Forbidden gap
- Ba₂CoWO₆: 2.46 eV
- BaLa₂Ti₃O₁₀: 3.33 eV
- Ba₂ZrTiO₆: 3.3 eV
- Ba2As2S4.8Se0.2: 1.92 eV
- BaGa₂Sb₂: 0.35 eV
- BaHf0.365Zr0.635S3: 1.89 eV